Some typical values of the band gap are 3.93 eV for Na2Ga2SiS6 and 2.52 eV for C30H38N2O2S2.